What is the band gap of HfMo2? It has none, as it is a metal.

Mo6Se8 has no band gap: it is a metal.

ZnMoO4 exhibits a band gap of about 3.22 eV.

The band gap of Mo3C2 is 0 eV, as it is metallic.

MoSe2 exhibits a band gap of 1.1 eV.

What is the band gap of Mo6S8Tb? It has none, as it is a metal.

Mo2NiB2 is a metal, with no band gap.

Dy2Mo2O7's band gap is 0.17 eV.

The band gap of Mo6Te6I2 is 0 eV, as it is metallic.

Tc3Mo has a band gap of 0 eV. It is a metal.